Sr₂Sb₂O₇ is known to have a band gap of about 4.0 eV. Sr₃SiO exhibits a band gap of 0.84 eV. Sr₃Ge₂O₄Se₃ possesses a band gap of 2.96 eV. SrAl₂O₄ possesses a band gap of around 6.5 eV.